Table 4. Bandgap of some solids
Material	$E_g$ (eV)
Ag0.65Bi0.45I2	1.5
AgIn₅S₈	1.8
Zn₃In₂S₆	2.81
Ga1.4In0.6O3	3.98
KInSn₂S₆	2.17
In0.99Ga0.01As	0.41